Consider Cs3Bi2Br4.48Cl4.52, which has a band gap of about 2.78 eV. Cs3Bi1.6Sb0.4Br9 is a semiconductor with a band gap of about 2.52 eV. The valence and conduction bands of CuTe2Br are separated by about 1.2 eV. How wide is the band gap in Rb2SnBr3Cl3? It's 3.14 eV.